Consider Li5AlSe4, which has a gap of 3.65 eV.

The accepted value for the gap of FeGa2.466Al0.534 is 0.35 eV.

The gap of ScAlAu2 is 0 eV, as it is metallic.

The gap of CeAl2Ga2 is 0 eV, as it is metallic.